| Compound | Bandgap (eV) |
|---|---|
| Zn₂NBr | 3.28 |
| ZrN | 0 |